$E_g$(CsAgSe4) = 1.63 eV. Another example is CsBiGeS4, with a band gap of approximately 2.28 eV. Another example is CsEuAsS3, with a band gap of approximately 2.0 eV. Cs2Ga2Se5 is known to have a band gap of 2.08 eV. What is the band gap of Cs? It has none, as it is a metal. CsYSiS4 has a band gap of about 3.8 eV. CsIO3 ($E_g$ = 4.2 eV) is a wide-gap material. The accepted value for the band gap of CsBi4Te6 is around 0.1 eV. CsNbWO6 is a wide-gap material whose band gap is 3.5 eV. CsTi0.5W1.5O6 possesses a band gap of 3.5 eV.